Reported measurements

| formula | value [%/GPa], experimental |
|---|---|
| KCl (Fm-3m, polycrystal, 298 K): relative change of the thermal conductivity per GPa of pressure (positive for a rise), near ambient pressure, from measurements up to 1.9 GPa at about 298 K | 36 |
| MgO (Fm-3m, polycrystal, 298 K): Logarithmic pressure derivative of the thermal conductivity, d ln(kappa)/dP, of a ceramic near 298 K, from measurements up to 5 GPa; positive means the conductivity rises with pressure | 4.7 |
| BaIrO3 (C2/m, 9-layer polytype, powder, 295 K): relative change of the lattice constant c with pressure, up to 10 GPa at room temperature | -0.29 |